HgMg2 is a metal (Eg = 0 eV).

The conduction band of Mg0.375Mn0.625GeN2 lies around 2.7 eV above its valence band.

Magnesium metal is a metal, with no energy gap.

The energy gap in dicalcium magnesium disilicate amounts to 7.0 eV.

Mg10Ir19B16 is a metal (Eg = 0 eV).

Magnesium silicon arsenide (MgSiAs2)'s energy gap is 1.83 eV.